The bandgap is 0.07 eV for CaV2O4 and 2.66 eV for DyV2BiO8.